The energy gap of Cd0.95Mn0.05Te (1.66 eV) is narrower than that of cadmium(II) selenide (1.74 eV). Cadmium orthogermanate (Cd2GeO4)'s energy gap is approximately 3.15 eV. How wide is the energy gap in Cd0.99Be0.01Te? It's 1.53 eV. The energy gap of SrCd2P2 (1.29 eV) is narrower than that of Cd12Ge17B8O58 (4.27 eV).